C22H14 (P-1)
Band gap: 1.78 eV

europium dihydride
Band gap: 1.85 eV